Another example is GaTe, with a band gap of 1.66 eV.

How wide is the band gap in In0.99Ga0.01As? It's 0.41 eV.